Cu2Se
Gap: 1.2 eV

BeSe
Gap: 4.2 eV

Pb2Nb2Se4O15
Gap: 3.15 eV

Zr2SeC
Gap: 0 eV

PbTe0.55Se0.35S0.1
Gap: 0.32 eV

Ba2YInSe5
Gap: 2.31 eV

Ga0.90In0.10Se
Gap: 1.92 eV

KPAuSe3
Gap: 1.93 eV

LaS0.813Se0.187F
Gap: 2.53 eV

Cu2GeS2.4Se0.6
Gap: 1.57 eV